BiRhO3 has a forbidden gap of approximately 1.3 eV. For LiMgBi, $E_g$ = 0.4 eV. Beryllium sulfide (BeS) ($E_g$ = 5.5 eV) is an insulator. The valence and conduction bands of Cd0.95Be0.05Te are separated by approximately 1.64 eV.